Values from experiment

[experimental] SnTe (Fm-3m): shear modulus = 20.8 GPa
[experimental] GaAs (F-43m): shear modulus = 46.6 GPa